LuVO₄ has a 3.8 eV band gap.

BiOIO₃ possesses a band gap of around 3.2 eV.

What is the band gap of Bi₁₂O₁₅Cl₆? It is 2.54 eV.

Ni(HO)₂ is a wide-gap material with a band gap of 3.5 eV.

With a band gap of around 1.2 eV, Ca₂FeOsO₆ is a semiconductor.

The band gap in RbIO₃ amounts to 4.0 eV.